Another example is NaBiMoWO8, with a band gap of 3.24 eV. It takes approximately 3.1 eV to lift an electron across the band gap of sodium trioxovanadate(V) (NaVO3).